How wide is the band gap in GdMnO3? It's 1.2 eV.

How wide is the band gap in Ca2SnO4? It's 5.05 eV.

It takes about 3.6 eV to lift an electron across the band gap of K2La2Ti3O10.

With a band gap of around 6.3 eV, Sr3Al2O6 is an insulator.

LaVO4 has a band gap of about 3.5 eV.

Mg2YVO6 is known to have a band gap of 2.9 eV.